Some typical values of the band gap are 1.7 eV for Cu2ZnSn0.5Si0.5S4, 1.1 eV for CNTSe (Cu2NiSnSe4), 1.5 eV for copper tantalum nitride and 1.94 eV for Cu2ZnSn0.5Ge0.5S4.